Reported measurements

| composition | value [V fraction of the Mn sites], measured |
|---|---|
| Mn2Ga5 (P4/mbm, powder): Approximate V fraction x in (Mn1-xVx)2Ga5 at which the ordered magnetic moment peaks: replacing Mn by V first raises the moment above that of pure Mn2Ga5, and lowers it beyond this x | 0.2 |